Bandgap
- Al1.04In0.96P2: 2.3 eV
- InPS4: 3.44 eV
- Eu3In2P4: 0.5 eV
- InAs0.66P0.34: 0.7 eV